Measurements on CuS (P63/mmc) yield a Vickers hardness of 1.3 GPa.
By experiment, one obtains for Ta0.9465Re0.0535 (Im-3m) a Vickers hardness of 2.59 GPa.
Measurements on Zr2SnC (P63/mmc) yield a Vickers hardness of 3.9 GPa.
By experiment, one obtains for NiSbS (P213, load 0.98 N) a Vickers hardness of 5.2 GPa.